Band gap
- Na3BiO4: 2.61 eV
- lead chromate (PbCrO4): 2.3 eV
- Ti0.96Cu0.04O2: 3.06 eV
- Sr2TaInO6: 3.84 eV
- CeClO: 3.05 eV
- Ca2CdTeO6: 3.9 eV
- europium(III) oxide: 4.3 eV
- sodium nitrite: 3.14 eV
- FeAgO2: 1.82 eV
- strontium orthoplumbate (Sr2PbO4): 1.75 eV